ZrSi (Cmcm, powder): Lattice constant c of CrB-type ZrSi with about 30% of its Si replaced by Al, up from 3.746 kX at the Al-poor end of the solid solution (1 kX = 1.002 Å) by measurement -> value 3.78 kX
Al (Fm-3m, powder): Cubic lattice constant at 25 degC of Al with 1.86 at.% Ge in solid solution, up from 4.0413 kX in pure Al (1 kX = 1.00202 angstrom) by measurement -> value 4.0444 kX